For Cs2Ag2SnS4, the band gap is 2.72 eV.

ThSO has a band gap of 2.22 eV.

Neodymium(III) sulfide (Nd2S3) has a 2.65 eV band gap.

E_g(diytterbium trisulfide) = 2.38 eV.

The band gap of Li2ZnGeS4 is 4.07 eV.

E_g(thallium antimony disulfide) = 1.56 eV.

Take the band gap of NbS3 (P21/m) to be around 0.38 eV.

The band gap in CsGaS3 amounts to about 2.78 eV.

The band gap in Li2In2SiS6 amounts to 3.61 eV.

It takes around 2.24 eV to lift an electron across the band gap of Cu0.675Ga0.62Ge0.365S2.